For magnesium tin nitride, $E_g$ = 2.3 eV.

The valence and conduction bands of sodium stannate are separated by approximately 4.2 eV.

For Ga4SnS7, $E_g$ = 3.1 eV.

Strontium tin oxide ($E_g$ = 4.16 eV) is a wide-gap material.

Cs2SnCl2.97Br3.03 has a band gap of approximately 3.59 eV.

For Li2CdSnSe4, the band gap is about 2.2 eV.